With a band gap of 1.84 eV, K2EuGeSe5 is a semiconductor. The band gap in K7NbAs4 amounts to around 1.8 eV.